| Material | Bandgap (eV) |
|---|---|
| Cd0.89Mn0.11Te | 1.75 |
| LaMnO₃ | 1.1 |